The conduction band of BaFe2S3 lies approximately 0.16 eV above its valence band.

For barium metaniobate (BaNb2O6), the band gap is approximately 3.77 eV.

Ba3GeO and BaZr0.8Sn0.2O3 have band gaps of 0.58 and 4.5 eV, respectively.

The band gap of Ba2CoO2Ag2Se2 (1.49 eV) is narrower than that of Ba2B5O9Cl (6.56 eV).

BaHf0.64Zr0.36S3 has a band gap of 1.96 eV.

Barium fluoride (BaF2) is an insulator with a band gap of approximately 10.59 eV.

Barium chromate(VI) (BaCrO4) has a band gap of around 2.63 eV.

Ba2Pt9B6 is a metallic conductor, and has no band gap.